The band gap is 3.18 eV for Li2Mg2Ge2S6 and 0.24 eV for Mg3Sb1.2Bi0.8.